Lu₂O₃'s band gap is 5.5 eV. With a band gap of around 11.0 eV, LiLuF₄ is an insulator. For Ba₃Lu₄O₉, the band gap is approximately 5.64 eV. For Ge₁₀Ir₄Lu₅, the band gap is zero. Lu₂EuSe₄ is a semiconductor. Its band gap is approximately 1.7 eV. Consider Lu₂S₃, which has a band gap of around 3.18 eV.